| Compound | Band gap (eV) |
|---|---|
| UIn3 | 0 |
| Zn5In2S8 | 2.84 |
| InTe | 0.22 |
| Li2In2SiSe6 | 2.54 |
| In2FeS4 | 1.38 |
| YInO3 | 3.8 |